Measured properties

Experiments find that K2Te3 (Pnma) has a unit cell of a = 15.938 Å, b = 10.097 Å, c = 4.686 Å, 37.70 Å³ per atom. Experiments find that Ti3H2O7 (C2/m, 300 K) has a unit cell of 11.31 Å³ per atom. Experiments find that Mn3ZnN0.96 (Pm-3m, 295 K) has a unit cell of a = 3.904 Å. Experiment gives H16PdC6S6N10 (P21/c, 123 K) a unit cell of 11.91 Å³ per atom. Experiment gives TmZrSb (I4/mmm, powder) a unit cell of a = 4.174 Å. Experiments find that Sc2MnB2Rh5 (P4/mbm) has a unit cell of a = 9.371 Å, c = 3.059 Å. Experiment gives C8H8BrN3O2S (P-1, 292 K) a unit cell of 11.59 Å³ per atom. Experiment gives Ba2SnO4 (I4/mmm, powder) a unit cell of a = 4.146 Å, c = 13.29 Å. Experiments find that LuRu (Pm-3m) has a unit cell of a = 3.329 Å, 18.45 Å³ per atom. Experiments find that Re0.77Mo0.23 (I-43m, 295 K) has a unit cell of a = 9.585 Å. Experiment gives Sr2ScNiPO3 (P4/nmm, polycrystal) a unit cell of a = 4.044 Å, c = 15.23 Å. Experiments find that HgBr (I4/mmm) has a unit cell of a = 4.65 Å, c = 11.1 Å.